LaFe₄As₁₂ is a metal, with no forbidden gap. It takes about 0.8 eV to lift an electron across the forbidden gap of GeAs. With a forbidden gap of approximately 0.93 eV, Zn₃As₂ is a semiconductor. ZrRuAs has no forbidden gap: it is a metal. Hg₃AsSe₄Br exhibits a forbidden gap of 2.1 eV. ZnAs is a semiconductor whose forbidden gap is about 0.9 eV. The conduction band of Ga0.917In0.083As0.079Sb0.921 lies 0.62 eV above its valence band. Fe₂As is a metal, with no forbidden gap. With a forbidden gap of about 2.1 eV, As₂Se₃ is a semiconductor. The conduction band of In0.821Ga0.179As lies around 0.54 eV above its valence band.